Ga0.938In0.062As0.059Sb0.941
Band gap: 0.64 eV

Ga0.2In0.8Sb
Band gap: 0.23 eV

CuGa0.3Al0.7O2
Band gap: 2.1 eV

lithium gallate (LiGaO2)
Band gap: 5.6 eV